Laboratory data

InP (F-43m, (110) face) | measured | electron affinity 4.4 eV